Reported measurements

compound, source, band gap [eV]
"CuIn0.1Ga0.9S1.8Se0.2 (I-42d, optical absorption, 295 K)", lab-measured, 2.2